The gap of mercury chromium sulfide (1.4 eV) is narrower than that of In0.4Ga1.6HgSe4 (1.99 eV).

Hg(CNO)2 exhibits a gap of approximately 4.4 eV.

CsHgGdSe3 is known to have a gap of about 2.54 eV.

What is the gap of Hg5Tl7? It has none, as it is a metal.

MnHg has no gap: it is a metal.